How wide is the bandgap in SnSe0.87S0.1I0.03? It's about 0.93 eV.

For VI3, Eg = 0.7 eV.